Values from experiment

[measured] FeS (P63/mmc): melting point = 1460 K
[measured] Na2CO3 (P63/mmc): melting point = 1120 K
[measured] AsS (C2/c): melting point = 579 K
[measured] TiB2 (P6/mmm): melting point = 3500 K
[measured] SrAl2(SiO4)2 (C2/c): melting point = 1920 K
[measured] GdScO3 (Pnma): melting point = 2420 K
[measured] KCSeN (P21/c, powder): melting point = 428 K
[measured] VF5 (Pnma): melting point = 293 K
[measured] TeO2 (P41212): melting point = 1010 K
[measured] InP (F-43m): melting point = 1330 K
[measured] WB (Cmcm, polycrystal): melting point = 2940 K
[measured] TmAu (Pm-3m): melting point = 1990 K